{"formula": "C6H8O3N2 (P21/c, 296 K)", "source": "measured", "unit cell": "9.87 Å³ per atom"}
{"formula": "Ca3Fe2Si3O12 (Ia-3d, cubic garnet)", "source": "measured", "unit cell": "a = 12.056 Å"}
{"formula": "As3Pb5ClO12 (P63/m)", "source": "measured", "unit cell": "a = 10.211 Å, c = 7.418 Å, 15.95 Å³ per atom"}
{"formula": "CdBiSe2Br (Pnma, 293.15 K)", "source": "measured", "unit cell": "b = 4.119 Å"}
{"formula": "Cu2H3ClO3 (Pnma)", "source": "measured", "unit cell": "a = 6.03 Å, b = 6.865 Å, c = 9.12 Å, 10.49 Å³ per atom"}
{"formula": "Ba2La2MnW2O12 (R-3, powder, 295 K)", "source": "measured", "unit cell": "a = 5.728 Å, c = 27.387 Å"}
{"formula": "Pd0.75Fe0.25 (Fm-3m, nanostructure)", "source": "measured", "unit cell": "a = 3.854 Å"}
{"formula": "Ca5Si2N6 (C2/m, 293 K)", "source": "measured", "unit cell": "14.34 Å³ per atom"}
{"formula": "Cr2FeS4 (C2/m)", "source": "measured", "unit cell": "a = 12.84 Å, b = 3.44 Å, c = 5.94 Å"}
{"formula": "BiTeI (P3m1, hexagonal layered polar ambient-pressure phase)", "source": "measured", "unit cell": "a = 4.339 Å, c = 6.854 Å"}
{"formula": "SnS0.48Se1.52 (P-3m1)", "source": "measured", "unit cell": "c = 6.08 Å"}
{"formula": "Mg1.93H0.28Si0.98O4 (Fd-3m, doped, cubic spinel, 300 K)", "source": "measured", "unit cell": "a = 8.082 Å"}